Table 9. Band gap of some solids
Material	E_g (eV)
Li₂CdSnS₄	3.26
AgInSnSe₄	0.94
Nb₃Sn₂	0
KSnSb	0.54
MgSrSnSe₄	1.8
Na₃CuSnSe₄	2.07